{"formula": "CuH2C2BrN (P-1, 120 K)", "source": "measured", "unit cell": "13.89 Å³ per atom"}
{"formula": "Cs3Er2Br9 (R-3c)", "source": "measured", "unit cell": "a = 13.44 Å, c = 19.07 Å, 35.51 Å³ per atom"}
{"formula": "NaLaMgWO6 (C2/m)", "source": "measured", "unit cell": "12.05 Å³ per atom"}
{"formula": "Dy3Cu4Ge4 (Immm)", "source": "measured", "unit cell": "a = 4.18 Å, b = 6.626 Å, c = 13.882 Å, 17.48 Å³ per atom"}
{"formula": "CoGe (C2/m)", "source": "measured", "unit cell": "a = 11.65 Å, b = 3.807 Å, c = 4.945 Å"}
{"formula": "BaLi2Mg2Si2 (R-3m, 293 K)", "source": "measured", "unit cell": "a = 4.578 Å, c = 26.052 Å, 22.52 Å³ per atom"}
{"formula": "C5H5ON3 (P21/c, 122 K)", "source": "measured", "unit cell": "9.87 Å³ per atom"}
{"formula": "MnFe2O4 (Fd-3m)", "source": "measured", "unit cell": "a = 8.515 Å, 11.02 Å³ per atom"}
{"formula": "Ce2Ga12Pd (P4/nbm)", "source": "measured", "unit cell": "a = 6.104 Å, c = 15.549 Å, 19.31 Å³ per atom"}
{"formula": "NaCuSe (P4/nmm)", "source": "measured", "unit cell": "a = 4.1 Å, c = 6.82 Å, 19.11 Å³ per atom"}
{"formula": "PuFeAsO (P4/nmm, powder, tetragonal ZrCuSiAs-type, 300 K)", "source": "measured", "unit cell": "a = 3.919 Å, c = 8.498 Å"}
{"formula": "Cu2FeSnS4 (P-4)", "source": "measured", "unit cell": "a = 5.433 Å, c = 5.41 Å"}
{"formula": "Yb3TaO7 (Fm-3m)", "source": "measured", "unit cell": "a = 5.192 Å"}
{"formula": "H6C3SO2 (P21/c, 203 K)", "source": "measured", "unit cell": "10.83 Å³ per atom"}
{"formula": "Zn0.887Fe0.113S (P63mc)", "source": "measured", "unit cell": "a = 3.829 Å"}
{"formula": "Gd2O3 (Ia-3, 300 K)", "source": "measured", "unit cell": "a = 10.815 Å"}
{"formula": "C2H8MgN2O4S2 (P21/c)", "source": "measured", "unit cell": "a = 7.869 Å, c = 7.488 Å"}
{"formula": "Cu(ReO4)2 (C2/m, 295 K)", "source": "measured", "unit cell": "b = 5.579 Å"}
{"formula": "FeSn2 (I4/mcm)", "source": "measured", "unit cell": "a = 6.539 Å, c = 5.325 Å, 18.97 Å³ per atom"}
{"formula": "LiH5C2S (P21/c)", "source": "measured", "unit cell": "11.26 Å³ per atom"}
{"formula": "Ca3Be2P4H10O20 (P21/c)", "source": "measured", "unit cell": "9.96 Å³ per atom"}
{"formula": "NaScAs2O7 (C2, 293 K)", "source": "measured", "unit cell": "a = 6.959 Å, b = 8.712 Å, c = 4.817 Å"}
{"formula": "CuC3N4H5S (P21/c, 296 K)", "source": "measured", "unit cell": "10.54 Å³ per atom"}
{"formula": "CoFeMnTiVZr (P63/mmc, hexagonal C14 Laves phase)", "source": "measured", "unit cell": "a = 4.972 Å, c = 8.105 Å"}
{"formula": "O3N6H8 (P21/c, 173 K)", "source": "measured", "unit cell": "9.18 Å³ per atom"}
{"formula": "DyGeAu (P63mc, 295 K)", "source": "measured", "unit cell": "a = 4.41 Å, c = 7.28 Å"}
{"formula": "CdTe0.3S0.7 (F-43m)", "source": "measured", "unit cell": "a = 6.039 Å"}
{"formula": "Sr3Ti2O7 (I4/mmm)", "source": "measured", "unit cell": "a = 3.903 Å"}
{"formula": "La3CuSiS7 (P63, 100 K)", "source": "measured", "unit cell": "a = 10.323 Å, c = 5.799 Å"}
{"formula": "Cu2ZnGeS4 (I-4, powder, 295 K)", "source": "measured", "unit cell": "a = 5.343 Å, c = 10.511 Å"}
{"formula": "Ce3Te4 (I-43d, powder, cubic Th3P4 type, 300 K)", "source": "measured", "unit cell": "a = 9.54 Å"}
{"formula": "C4H12Cl2PtS2 (P21/c, powder, 295 K)", "source": "measured", "unit cell": "a = 8.486 Å"}